Task: give the experimental result for ScSnPd2 (Fm-3m, polycrystal, 300 K).
Answer: resistivity 86 μΩ cm

Q: What resistivity has been measured for SrV0.5Mo0.5O3 (Pm-3m, 20 nm, 300 K)?
A: 32 μΩ cm.

Q: What resistivity has been measured for BaSn3 (P63/mmc, 300 K)?
A: 200 μΩ cm.

Q: What resistivity has been measured for VB2 (P6/mmm, 295 K)?
A: 41 μΩ cm.

Task: give the experimental result for HoNi2B2C (I4/mmm, in the basal plane, 295 K).
Answer: resistivity 44 μΩ cm

Q: What resistivity has been measured for Y3Ni (Pnma, polycrystal, 300 K)?
A: 244 μΩ cm.

Q: What resistivity has been measured for YbNiSi3 (Cmmm, in the basal plane, 295 K)?
A: 60 μΩ cm.

Q: What resistivity has been measured for Pu (P21/m, 273 K)?
A: 146 μΩ cm.

Q: What resistivity has been measured for NiSi (Pnma, orthorhombic Pnma, along a, 300 K)?
A: 10 μΩ cm.

Q: What resistivity has been measured for LaNiAsO (P4/nmm, polycrystal, 300 K)?
A: 310 μΩ cm.

Task: give the experimental result for La4Re6O19 (I23, KSbO3-type cubic, 300 K).
Answer: resistivity 250 μΩ cm

Task: give the experimental result for Cd2Re2O7 (Fd-3m, 300 K).
Answer: resistivity 406 μΩ cm